$E_g$(calcium telluride (CaTe)) = 4.1 eV.

The accepted value for the band gap of C12A7 (Ca12Al14O33) is approximately 7.0 eV.